| Compound | Eg (eV) |
|---|---|
| CdBr2 | 4.5 |
| HgBr2 | 3.6 |
| InSb2Se4Br | 1.35 |
| Cs3Bi0.4Sb1.6Br9 | 2.47 |
| Cd2Hg2Br2S2 | 2.41 |
| Rb2SnBr5.5I0.5 | 2.29 |
| CuBr | 2.99 |
| TlBr | 2.68 |
| Cs2InAgBr6 | 2.36 |
| Te2Br | 0.6 |